BaIn₂O₄
Forbidden gap: 2.8 eV

Ba₂BiInSe₅
Forbidden gap: 1.4 eV